| Crystal | $E_g$ (eV) |
|---|---|
| LaMnPO | 1.0 |
| SmOCl | 4.74 |